The band gap of Si₄Al₂O₂N₆ is 6.2 eV. Take the band gap of sodium metastannate (Na₂SnO₃) to be 4.2 eV. RbBe₂BO₃F₂ exhibits a band gap of approximately 8.18 eV. The valence and conduction bands of Ba₂B₅O₉Cl are separated by 6.56 eV. The valence and conduction bands of silver bismuthate (AgBiO₃) are separated by 0.87 eV. How wide is the band gap in zinc germanate (Zn₂GeO₄)? It's approximately 4.68 eV.